Take the energy gap of Cs2SnCl4.25Br1.75 to be 3.77 eV. E_g(Cu₂Sn₃S₇) = 0.93 eV. What is the energy gap of Cs2SnI3.18Br2.82? It is about 1.52 eV. The conduction band of EuCu₂SnSe₄ lies around 1.55 eV above its valence band. La₂SnSe₅ possesses an energy gap of 1.65 eV. The conduction band of CuGaSnSe₄ lies 1.42 eV above its valence band.